By experiment, one obtains for SmBPd3 (Pm-3m) a unit cell of a = 4.156 Å, 14.36 Å³ per atom.

By experiment, one obtains for C19H11 (P21/c, 173 K) a unit cell of 10.64 Å³ per atom.

By experiment, one obtains for K6Na2MnH24W6O36 (R-3m) a unit cell of a = 13.038 Å, c = 18.296 Å, 11.97 Å³ per atom.

By experiment, one obtains for Sr5B10Rh14 (Fmmm) a unit cell of a = 5.601 Å, b = 9.845 Å, c = 28.903 Å, 13.74 Å³ per atom.